For CsSnI₂Br, the band gap is 1.4 eV. RbBr has a band gap of around 7.4 eV. What is the band gap of Cs2SnBr4.25Cl1.75? It is approximately 3.33 eV. SrIBr is an insulator whose band gap is about 5.7 eV. CsSnCl1.5Br1.5 is characterized by a band gap of around 2.26 eV. The conduction band of Cd₂Hg₂Br₂S₂ lies around 2.41 eV above its valence band. Another example is BiBr0.5I0.5, with a band gap of 0.1 eV. The band gap in CsSnBr2.01Cl0.99 amounts to around 2.1 eV. Pb₂BO₃Br has a wider band gap (3.33 eV) than CsPbBr1.8Cl1.2 (2.53 eV).